Laboratory data

CeTl5Cu2N12O24 (Pn-3) | experimental | unit cell a = 10.79 Å, 14.28 Å³ per atom
Sn2SbSe2I3 (Cmcm) | experimental | unit cell a = 4.298 Å
NiP2 (C2/c, 100 K) | experimental | unit cell a = 6.374 Å, b = 5.616 Å, c = 5.629 Å
MgZrN2 (Fm-3m) | experimental | unit cell a = 4.54 Å
Pr3Ag4Sn4 (Immm, powder) | experimental | unit cell a = 4.654 Å, b = 7.349 Å, c = 15.451 Å
SmCuSeF (P4/nmm) | experimental | unit cell a = 4.058 Å, c = 8.813 Å, 18.14 Å³ per atom
KMgBO3 (P213, 295 K) | experimental | unit cell a = 6.834 Å, 13.30 Å³ per atom
Sb2Te3 (R-3m, 302 K) | experimental | unit cell a = 4.264 Å, c = 30.458 Å, 31.97 Å³ per atom
ZnTe (F-43m) | experimental | unit cell a = 6.089 Å, 28.22 Å³ per atom
CsRb2SiF7 (P4/mbm) | experimental | unit cell a = 8.099 Å, c = 5.899 Å, 17.59 Å³ per atom
CuH4C5Br2N (P21/c, 298 K) | experimental | unit cell 13.69 Å³ per atom
GdSi2Pt2 (P4/nmm) | experimental | unit cell a = 4.183 Å, c = 9.813 Å, 17.17 Å³ per atom
HoGa4Ni (Cmcm) | experimental | unit cell a = 4.053 Å, b = 15.16 Å, c = 6.545 Å, 16.76 Å³ per atom
RbGdP4O12 (P21/c, 298 K) | experimental | unit cell 13.69 Å³ per atom
GaMo4Se8 (R3m, 30 K) | experimental | unit cell a = 7.221 Å, c = 17.438 Å, 20.19 Å³ per atom
AuSn4 (Aea2, orthorhombic Aba2, 300 K) | experimental | unit cell a = 6.497 Å, b = 6.527 Å, c = 11.717 Å
Hf2TeB (P63/mmc) | experimental | unit cell c = 13.126 Å
HoSbTe (P4/nmm, tetragonal layered, square-net Sb, 273 K) | experimental | unit cell a = 4.229 Å, c = 9.146 Å
SrHo2Al2O7 (I4/mmm, powder) | experimental | unit cell a = 3.709 Å, c = 19.45 Å
Na2SrSn4 (C2/c, 293 K) | experimental | unit cell 30.15 Å³ per atom
Hf0.995Fe0.005S2 (P-3m1) | experimental | unit cell c = 5.86 Å
C6H6Cl2CuN4 (P-1, 173 K) | experimental | unit cell 12.25 Å³ per atom
Ba2MgSi2O7 (P-421m) | experimental | unit cell a = 8.204 Å, c = 5.406 Å
Th2Te3O11 (P21/c, 293 K) | experimental | unit cell 13.53 Å³ per atom